Band gap
- Al0.4Ga0.6Sb: 1.16 eV
- (Al0.17Ga0.83)2O3: 4.98 eV
- Zn0.5Mg0.5Ga2O4: 4.75 eV
- Co2MnGa: 0 eV
- AgGaTe2: 1.32 eV
- LiGaS2: 4.15 eV
- CuGa0.3Al0.7O2: 2.1 eV
- Rh2Ga9: 0 eV
- Ga: 0 eV
- SrGa2Te4: 0.93 eV